ThNi5 is a metal (E_g = 0 eV).

What is the bandgap of Ni4Mo? It has none, as it is a metal.

For NiPSe3, the bandgap is approximately 1.2 eV.

Pt0.5Ni0.5 is a metallic conductor, and has no bandgap.

LaNi3Cu2 is a metal, with no bandgap.

The conduction band of BiNiO3 lies 1.1 eV above its valence band.